Another example is Re6S8Br2, with a band gap of 1.7 eV.

Another example is LiLa3GeS7, with a band gap of 3.02 eV.

E_g(LiBa2InS4) = 3.05 eV.

How wide is the band gap in ScCuS2? It's about 2.05 eV.

The accepted value for the band gap of nickel monosulfide is about 0.15 eV.

Another example is SnS1.7Se0.3, with a band gap of about 1.87 eV.

ZnTm2S4 is known to have a band gap of around 3.6 eV.

Ag5SbS4 exhibits a band gap of 1.6 eV.

The accepted value for the band gap of EuErCuS3 is 1.93 eV.

Take the band gap of RbCuZrS3 to be around 1.44 eV.